Values from experiment

| formula | value [1e-6 per atm], experimental |
|---|---|
| Au (Fm-3m, 273 K): Fractional decrease of the resistivity of gold per atmosphere of hydrostatic pressure, -(1/rho)(d rho/dp), at 0 °C (positive means that the resistivity falls under pressure) | 3 |